Np is metallic, so its bandgap is 0 eV. The bandgap of NpRh₂Sn is 0 eV, as it is metallic. Ni₃Mn has a bandgap of 0 eV. It is a metal. Ni₃Sn₂S₂ is metallic, so its bandgap is 0 eV.